Cs2SnCl2.68Br3.32's band gap is around 3.55 eV.

What is the band gap of SnZrSe3? It is 1.07 eV.

Another example is barium stannate (BaSnO3), with a band gap of around 3.1 eV.

CdSnSCl2 exhibits a band gap of 2.87 eV.

How wide is the band gap in SnIn4S8? It's 2.0 eV.

Going from Pb0.94Sn0.06Se0.94Te0.06 to Ag2BaSnS4, the band gap rises from 0.16 eV to 1.88 eV.

SnS1.7Se0.3 is known to have a band gap of about 1.87 eV.

The accepted value for the band gap of K3AgSn3Se8 is 1.8 eV.

Consider Pb0.8Sn0.2S, which has a band gap of approximately 1.22 eV.